Measured properties

## YB6 (Pm-3m): Einstein temperature of the low-energy yttrium vibration under hydrostatic pressure of 28 kbar, up from 87.4 K at ambient pressure, inferred from a Bloch-Grüneisen fit to the measured resistivity
Experimental results
value: 102 K

## Fe2B (I4/mcm): Ferromagnetic Curie temperature of (Fe1-xCox)2B with 20% of the Fe replaced by Co (x = 0.20)
Experimental results
value: 966 K